Reported measurements

composition & method & melting point [K] \\
\hline
NaReO4 (I41/a) & experiment & 693 \\
YB4 (P4/mbm) & experiment & 3070 \\
BiCl3 (Pnma) & experiment & 507 \\
GaCl3 (C2/m) & experiment & 351 \\
CdCl2 (R-3m) & experiment & 841 \\
Mg2SiO4 (Pnma) & experiment & 2160 \\
Eu2O3 (Im-3m) & experiment & 2630 \\
Cl5W (C2/m) & experiment & 526 \\
Ce2O3 (Im-3m) & experiment & 2510 \\
LiAlCl4 (P21/c, by differential thermal analysis) & experiment & 420 \\
Sm2S3 (I-43d) & experiment & 1990 \\
NdSF (P4/nmm) & experiment & 1660 \\
SmTe (Fm-3m) & experiment & 2120 \\
S (P21/c) & experiment & 388 \\
CuBi(PSe3)2 (P-31c, polycrystal) & experiment & 802 \\
Na2S (Fm-3m) & experiment & 1440 \\